Another example is In2Cu0.9AgTe4, with a band gap of around 0.89 eV. U2RhIn8 is a metal (Eg = 0 eV). Another example is CuIn3Se5, with a band gap of approximately 1.21 eV. Eg(Ga(IO3)3) = 3.94 eV.